CaAl₂Si₂ is a metal ($E_g$ = 0 eV). It takes about 3.65 eV to lift an electron across the band gap of CsCa₂Nb₃O₁₀. Consider CaCd₂P₂, which has a band gap of around 1.58 eV. Dicalcium silicide (Ca₂Si) is known to have a band gap of approximately 0.9 eV.